Values from experiment

[experimental] In2O3 (Ia-3, powder, 1923 K): Equilibrium solubility limit of SnO2 in In2O3 at 1650 °C, the highest found between 1000 and 1650 °C: value = 13.1 mol% SnO2